UBi2 is a metal (E_g = 0 eV).

CeV2BiO8 has an energy gap of 1.69 eV.